| Compound | $E_g$ (eV) |
|---|---|
| UPt2Ge2 | 0 |
| U2Co3Si5 | 0 |
| UCoSn | 0 |
| USn3 | 0 |
| UTl3 | 0 |
| UIrGe | 0 |